Table 5. Band gap of some solids
Material	$E_g$ (eV)
Sr2GeSe4	2.0
Zn0.25Mn0.75Ga2Se4	2.52